K2Ce(PO4)2 (P21/c, by high-pressure x-ray diffraction, on a powder) was studied experimentally, and its pressure derivative of the bulk modulus equals 5.7. As measured, LaCo5 (P6/mmm, fitted across a slight collapse near 10 GPa, at room temperature, by x-ray diffraction under pressure, on a powder) is found to have a pressure derivative of the bulk modulus of 4.3. As measured, CuMnO2 (C2/m, give or take 0.5, by x-ray diffraction under pressure, on a powder) is found to have a pressure derivative of the bulk modulus of 3.3.